Measured properties

EuMgAg (Pnma, polycrystal): change of the Curie temperature with hydrostatic pressure by measurement -> value 3.5 K/GPa
MgO (Fm-3m): Initial slope of the melting temperature with pressure, dTm/dP at zero pressure (positive: melting point rises under compression), from a Simon-equation fit to melting points measured up to about 50 GPa with the ambient melting point fixed at 3098 K by measurement -> value 103 K/GPa
VSe2 (P-3m1): Rise of the charge-density-wave ordering temperature of 1T-VSe2 per GPa of pressure, linear from about 105 K at ambient pressure up to about 11 GPa (positive means ordering at a higher temperature) by measurement -> value 16.5 K/GPa
CeRhIn5 (P4/mmm, along c): Initial slope dTN/dp of the antiferromagnetic Néel temperature (3.8 K) of CeRhIn5 for uniaxial pressure along c, which shortens c and expands the (001) plane biaxially, uncertainty 0.1 K/GPa. Positive pressure is compressive, so compression along c raises TN. From thermal expansion and specific heat anomalies by the Ehrenfest relation, with no stress applied by measurement -> value 1.9 K/GPa
MnGe (P213, powder): Linear slope dTN/dP of the helimagnetic ordering (Neel) temperature with hydrostatic pressure, up to about 10 GPa; negative means TN falls under compression by measurement -> value -12.9 K/GPa
Al (Fm-3m): Initial slope dTm/dP of the melting temperature of aluminium with pressure (positive: the melting point rises), the lower of two earlier low-pressure measurements by measurement -> value 59 K/GPa